Reported measurements

Q: What unit cell has been measured for BaYb2CuO5 (Pnma)?
A: a = 12.065 Å, b = 5.615 Å, c = 7.057 Å, 13.28 Å³ per atom.

Q: What unit cell has been measured for ScFe2 (Fd-3m)?
A: a = 7.039 Å, 14.53 Å³ per atom.